C22H18NPCuI possesses a band gap of around 2.3 eV.

What is the band gap of TiH2? It has none, as it is a metal.

The conduction band of NaH3(SeO3)2 lies 4.95 eV above its valence band.

RbH's band gap is 4.91 eV.

C14H10 is a wide-gap material with a band gap of approximately 3.9 eV.

E_g((NH4)2PtI6) = 1.36 eV.